Cu1.95Zn1.00Ge0.37Si0.64Se4 is characterized by a band gap of 1.78 eV.

Li4GeS4 is known to have a band gap of 4.13 eV.